Take the band gap of ThNF to be approximately 3.0 eV.

LuN is characterized by a band gap of 1.6 eV.

Na3C3N3O3 exhibits a band gap of approximately 5.06 eV.

The band gap in CaNbO2N amounts to 2.0 eV.